Table 3. Band gap of some solids
Material	$E_g$ (eV)
Li3CuO3	0.88
TbTaO4	4.0